thallium selenoiodide (Tl₆SeI₄)
Band gap: 1.86 eV

Rb₂Au₂I₆
Band gap: 1.11 eV

copper(I) iodide
Band gap: 3.0 eV

cesium titanium(IV) iodide
Band gap: 1.02 eV